Band gap
- Cs2SnCl2.97Br3.03: 3.59 eV
- CsSnIBr2: 1.65 eV
- C8Cs: 0 eV
- Cs3Bi0.8Sb1.2Br9: 2.45 eV
- CsSnI2Br: 1.4 eV
- CsPb2Cl1.77Br3.23: 3.91 eV